For MgZn2, the band gap is zero. Another example is magnesium silver antimonide, with a band gap of 0.16 eV. CaMg1.42Zn0.58N2 is a semiconductor. Its band gap is 2.8 eV. Cd3Mg is a metal, with no band gap.